$E_g$(Ba3SnSb2Se8) = 0.97 eV. Ba4In8Sb16 exhibits an energy gap of around 0.1 eV. What is the energy gap of HoNi0.92Sb? It is 0.15 eV. Another example is Ge8Sb2Te11, with an energy gap of 0.58 eV.